The energy gap of RhSc is 0 eV, as it is metallic.

PdRhO₂ is metallic, so its energy gap is 0 eV.

YRh₄B₄ has an energy gap of 0 eV. It is a metal.

PuRh₃ is a metal (E_g = 0 eV).

GeRh has an energy gap of 0 eV. It is a metal.

La₃Rh₄Pb₁₃ has no energy gap: it is a metal.

The energy gap of CeRhSi₂ is 0 eV, as it is metallic.

LaRhIn₅ is a metallic conductor, and has no energy gap.

The valence and conduction bands of rhodium(III) iodide are separated by 1.2 eV.

CeRhSi₃ is a metal, with no energy gap.